For cesium chlorostannate (Cs₂SnCl₆), the bandgap is 3.9 eV.

The bandgap in Gd₂CCl₂ amounts to 0.39 eV.

For cesium sodium iron chloride (Cs₂NaFeCl₆), $E_g$ = 2.07 eV.

For Cs2SnI5.28Cl0.72, $E_g$ = 1.38 eV.

The valence and conduction bands of CsHgNCl₂O₃ are separated by 3.1 eV.

For Rb₂ZrCl₄Br₂, the bandgap is about 3.78 eV.

CsSnBr0.99Cl2.01 is characterized by a bandgap of about 2.42 eV.

What is the bandgap of cesium europium chloride (CsEuCl₃)? It is about 2.91 eV.

Consider triniobium octachloride, which has a bandgap of 1.12 eV.

La₃Se₄Cl is known to have a bandgap of 1.75 eV.